## KI (Fm-3m): Initial rate at which the isothermal volume compressibility of rock-salt KI, β = -(∂V/∂P)_T/V0, falls with hydrostatic pressure: the magnitude of (∂β/∂P)_T at 1 bar, where β is 8.54e-12 cm2/dyne
Experimental results
value: 3.3 1e-22 cm4/dyne2